## CuH6C6BrNO4 (P21/c, 173 K)
Experimental results
unit cell: 11.4 Å³ per atom

## La2Ni7 (P63/mmc, powder, 295 K)
Experimental results
unit cell: a = 5.06 Å, c = 24.67 Å

## Al2Te5 (C2/m)
Experimental results
unit cell: a = 13.59 Å, b = 4.15 Å, c = 9.84 Å

## SrCN2 (Pnma)
Experimental results
unit cell: a = 12.41 Å, b = 3.96 Å, c = 5.39 Å

## BaGe2 (I41/amd)
Experimental results
unit cell: a = 4.77 Å, c = 14.74 Å

## Ba3Cr2O8 (C2/c, powder, monoclinic Jahn-Teller distorted phase, 4 K)
Experimental results
unit cell: a = 9.9 Å, b = 5.72 Å, c = 14.61 Å

## NdIO (P4/nmm)
Experimental results
unit cell: a = 4.05 Å, c = 9.17 Å

## Li6TeO6 (R-3)
Experimental results
unit cell: a = 7.92 Å, c = 6.96 Å, 9.7 Å³ per atom